Ba₃LaNb₃O₁₂
Bandgap: 4.07 eV

La0.92Bi1.08S3
Bandgap: 0.98 eV

lanthanum bromide (LaBr₃)
Bandgap: 5.3 eV

Ir₃La₇
Bandgap: 0 eV

Co₄La₃Sn₁₃
Bandgap: 0 eV

lanthanum copper oxytelluride
Bandgap: 2.31 eV